Some typical values of the band gap are 1.43 eV for Ba2AsSbSe5, 0 eV for CrSb, 0.97 eV for Ba3SnSb2Se8, 0.16 eV for FeNiSb6, 2.58 eV for Dy4GaSbS9 and 0.27 eV for Mg3Sb1.4Bi0.6.